composition & method & unit cell \\
\hline
NpSi (Cmcm) & experiment & a = 4.229 Å, b = 12.618 Å, c = 6.309 Å, 21.04 Å³ per atom \\
PrMn2Si2 (I4/mmm, powder, 293 K) & experiment & a = 4.03 Å \\